HfRh is metallic, so its band gap is 0 eV.

What is the band gap of HfGe2? It has none, as it is a metal.

HfAl3 is a metal ($E_g$ = 0 eV).

The valence and conduction bands of HfS1.6Se0.4 are separated by about 1.73 eV.

The conduction band of CsHfCuS3 lies 1.7 eV above its valence band.

CsHf0.5W1.5O6 has a 3.5 eV band gap.

HfSe2 ($E_g$ = 1.13 eV) is a semiconductor.

HfS1.2Se0.8 is a semiconductor. Its band gap is 1.66 eV.

Nd2Hf2O7 ($E_g$ = 5.0 eV) is a wide-gap material.

HfB2 is a metallic conductor, and has no band gap.